GeTa3 is a metal ($E_g$ = 0 eV). What is the energy gap of GePdYb? It has none, as it is a metal. The accepted value for the energy gap of Cs2CdGe3S8 is 3.38 eV. What is the energy gap of Hf5Ge3? It has none, as it is a metal. What is the energy gap of Cu2EuGeSe4? It is about 1.74 eV. LaRhGe3 is a metal ($E_g$ = 0 eV).